Measured properties

formula	value (measured) [eV]
Mo (Im-3m): Formation enthalpy of a single Mo vacancy in bcc Mo (positive: energy needed to create one vacancy), quoted from earlier analysis of experiments	3
NaCl (Fm-3m, 80 K): Photon energy of the absorption band that dilute iodide on Cl sites adds to NaCl: the lower member of the spin-orbit pair of the exciton localized at an isolated I- ion (absolute peak position, not a shift or a band gap)	6.9